MoRuP has no band gap: it is a metal.

Tb₂Mo₃Si₄ is a metal, with no band gap.

Take the band gap of MgMoO₄ to be 4.97 eV.

Sr₂MgMoO₆ is a semiconductor. Its band gap is 2.7 eV.